{"formula": "AlNi3 (Pm-3m)", "source": "experimental", "bulk modulus [GPa]": 171}
{"formula": "Ca0.983Sr0.017CO3 (Pnma)", "source": "experimental", "bulk modulus [GPa]": 68.9}
{"formula": "USiO4 (I41/amd, powder)", "source": "experimental", "bulk modulus [GPa]": 181}
{"formula": "KCaPO4 (P-3m1, powder, trigonal low-pressure phase)", "source": "experimental", "bulk modulus [GPa]": 49}
{"formula": "Zn(IO3)2 (P21, powder)", "source": "experimental", "bulk modulus [GPa]": 21.6}
{"formula": "CuGe2P3 (F-43m)", "source": "experimental", "bulk modulus [GPa]": 86.7}
{"formula": "B3Os2 (P63/mmc, powder)", "source": "experimental", "bulk modulus [GPa]": 397}
{"formula": "CeVO4 (I41/amd, powder)", "source": "experimental", "bulk modulus [GPa]": 112}
{"formula": "Mn3V2O8 (Cmce)", "source": "experimental", "bulk modulus [GPa]": 106}
{"formula": "Ca2N (R-3m, powder)", "source": "experimental", "bulk modulus [GPa]": 48.9}
{"formula": "Si(NiO2)2 (Fd-3m)", "source": "experimental", "bulk modulus [GPa]": 227}
{"formula": "HfIr3 (Pm-3m, powder)", "source": "experimental", "bulk modulus [GPa]": 279}
{"formula": "Ir0.75Ru0.25 (Fm-3m)", "source": "experimental", "bulk modulus [GPa]": 332}